Laboratory data

compound	unit cell (lab-measured)
TaSe1.7Te0.3 (R3m, 3-layer polytype, 296 K)	a = 3.46 Å, c = 19.52 Å
Cs2PtC2 (P-3m1)	a = 5.63 Å, c = 5.23 Å, 28.7 Å³ per atom
InAgSe2 (I-42d)	a = 6.09 Å, c = 11.64 Å, 27.0 Å³ per atom
YbRh1.64Co0.36Si2 (I4/mmm)	a = 3.99 Å, c = 9.82 Å
C5H15B10O2I (P-1, 173 K)	10.6 Å³ per atom
Na3Li3Al2F12 (Ia-3d)	a = 12.1 Å, 11.1 Å³ per atom
Y5Si1.51Ge1.49 (P63/mcm)	a = 8.47 Å, c = 6.37 Å
KCeSe2 (R-3m, 300 K)	a = 4.37 Å
LaSI (Pbca, powder, 293 K)	a = 7.08 Å
Na0.3Li0.7La0.95Eu0.05MgWO6 (C2/m)	a = 7.81 Å, b = 7.81 Å, c = 7.89 Å
La3Co2Sn7 (Cmmm)	a = 4.59 Å, b = 27.6 Å, c = 4.6 Å, 24.3 Å³ per atom